| Compound | Band-gap energy (eV) |
|---|---|
| UIr | 0 |
| uranium(VI) oxide | 2.3 |
| uranium antimonide | 0 |
| UNi₂Ga | 0 |